Pt3Th7 has no band gap: it is a metal. For PrPt2B2C, the band gap is zero. YPtIn has a band gap of 0 eV. It is a metal. PtTi3 is metallic, so its band gap is 0 eV. SrPtAs is a metal, with no band gap. What is the band gap of BaPt2Sb2? It has none, as it is a metal.